Q: What unit cell has been measured for Sn0.96Fe0.04O2 (P42/mnm)?
A: a = 4.75 Å, c = 3.19 Å.

Q: What unit cell has been measured for LaP3O9 (C2221)?
A: a = 8.648 Å, b = 11.303 Å, c = 7.397 Å, 13.90 Å³ per atom.